When C12H14N4O2 (P21/c, 288 K) is measured, the unit cell is a = 8.165 Å, b = 8.7 Å.

Researchers measured Na2BaMn(PO4)2 (P-3m1, trigonal, triangular Mn layers) and found that its unit cell is a = 5.376 Å, c = 7.1 Å.

When MnRh (Pm-3m) is measured, the unit cell is a = 3.044 Å.

When KMnGa2P3H4O14 (C2/c, 298 K) is measured, the unit cell is 11.63 Å³ per atom.

When Sn4Se3S5 (P-3m1) is measured, the unit cell is a = 3.73 Å.

Researchers measured LaIrSi (P213) and found that its unit cell is a = 6.363 Å.

When Ag2MoO4 (Fd-3m, 298 K) is measured, the unit cell is a = 9.318 Å, 14.45 Å³ per atom.

Researchers measured Sn0.773Pt0.227O2 (P42/mnm, film) and found that its unit cell is a = 4.71 Å, c = 3.19 Å.

When In8.025Pb2.975 (I4/mmm, 78 K) is measured, the unit cell is c = 4.488 Å.

When Cs2NaFeF6 (R-3m) is measured, the unit cell is a = 6.267 Å, c = 30.48 Å, 17.28 Å³ per atom.

Researchers measured EuCuP (P63/mmc) and found that its unit cell is a = 4.123 Å, c = 8.2 Å.

Researchers measured C3H7O5N (P-1, 93 K) and found that its unit cell is 8.50 Å³ per atom.

Researchers measured Ba5Er2ZrAl2O13 (P63/mmc) and found that its unit cell is a = 5.948 Å, c = 24.66 Å, 16.42 Å³ per atom.

Researchers measured Cs2NaYBr6 (Fm-3m) and found that its unit cell is a = 11.305 Å, 36.12 Å³ per atom.

Researchers measured Ti0.7Cr0.3B2 (P6/mmm) and found that its unit cell is a = 3.01 Å, c = 3.177 Å.

When GdInAu (P-62m) is measured, the unit cell is a = 7.693 Å, c = 3.991 Å, 22.73 Å³ per atom.

When K3Nb8O21 (P63/mcm) is measured, the unit cell is a = 9.153 Å, c = 12.066 Å, 13.68 Å³ per atom.

When H2RuC3Cl2O4 (P21/c) is measured, the unit cell is 15.90 Å³ per atom.

When KCa2Nb3O10 (P21/m) is measured, the unit cell is 13.85 Å³ per atom.

Researchers measured LaNiIn4 (Cmcm) and found that its unit cell is a = 4.482 Å, b = 16.895 Å, c = 7.221 Å.

When Ni0.74Mo0.26 (Fm-3m) is measured, the unit cell is a = 3.639 Å.

Researchers measured BaNi2As2 (I4/mmm, 295 K) and found that its unit cell is a = 4.141 Å, c = 11.642 Å.

Researchers measured Nb0.84Ti0.16FeSb (F-43m, 95.7% dense) and found that its unit cell is a = 5.942 Å.

Researchers measured CsUAgS3 (Cmcm, 153 K) and found that its unit cell is a = 4.098 Å, b = 15.168 Å, c = 10.505 Å, 27.21 Å³ per atom.